For Ti0.75Zr0.25, the forbidden gap is zero.

TiRh is a metallic conductor, and has no forbidden gap.

For Bi₃TiNbO₉, $E_g$ = 3.1 eV.

The forbidden gap of LiCu₃TiTe₄ is around 1.34 eV.

For Rb₃Ti₃P₅O₂₀, $E_g$ = 3.54 eV.

SrTiN₂ is a semiconductor. Its forbidden gap is approximately 1.63 eV.

TiAs is a metallic conductor, and has no forbidden gap.

For TiB₂, the forbidden gap is zero.

TiAl₃ is a metal, with no forbidden gap.

ZrTiO₄ possesses a forbidden gap of 3.65 eV.